The energy gap in strontium orthoplumbate amounts to about 1.75 eV.

LaMnPO is characterized by an energy gap of about 1.0 eV.